Bandgap
- RbAu(IO3)4: 2.5 eV
- Cs3AuP2Se8: 2.24 eV
- AuIn5Te8: 0.77 eV
- EuAuIn: 0 eV
- UAu2In: 0 eV
- Ga0.997B0.003Se: 1.96 eV
- LiAlB14: 1.82 eV
- SiB3: 2.0 eV
- YRu2B2C: 0 eV
- BaAl2B2O7: 6.19 eV